EuIr4In2Ge4
Band-gap energy: 0.26 eV

Eu2MnGe2S6O
Band-gap energy: 2.34 eV